KY(WO4)2 is a wide-gap material with a band gap of 4.3 eV.

What is the band gap of ThSeO? It is approximately 1.65 eV.

How wide is the band gap in GaCuO2 (Pna21)? It's 1.47 eV.

FeZnMo3O8 is known to have a band gap of 1.2 eV.